Experimental results

Na5NpO6 (C2/m, powder, 298 K) by measurement -> unit cell a = 5.829 Å, b = 9.996 Å, c = 5.758 Å
AlPO4 (P3121, powder, 298 K) by measurement -> unit cell a = 4.945 Å, c = 10.954 Å